SrSnO3 is a wide-gap material with a gap of 4.16 eV.

SrPt2Bi2 has no gap: it is a metal.

The gap of Sr0.95La0.05TiO3 (3.02 eV) is narrower than that of SrMnGe2O6 (3.39 eV).

Sr3B6Rh8 has no gap: it is a metal.

Sr2Cu(ClO)2 is a semiconductor whose gap is approximately 2.0 eV.

SrC6 has no gap: it is a metal.

Sr2CaMoO6 is characterized by a gap of around 2.7 eV.

Li3SrMnN3 is a semiconductor. Its gap is about 1.11 eV.

The accepted value for the gap of Sr3Fe2Cl2O5 is around 2.2 eV.